Values from experiment

TbGd(PO4)2 (I41/amd) | measured | unit cell a = 6.945 Å, c = 6.068 Å